LiIn2CuSe4 is a semiconductor whose forbidden gap is around 1.5 eV. The valence and conduction bands of Dy4Ti(SeO)4 are separated by about 0.31 eV. The conduction band of Tl2HgGeSe4 lies 1.28 eV above its valence band. What is the forbidden gap of Ag8SnSe6? It is about 0.82 eV. Another example is SnSe0.9Te0.1, with a forbidden gap of around 0.76 eV. Cu2GeS0.6Se2.4 has a forbidden gap of about 1.07 eV.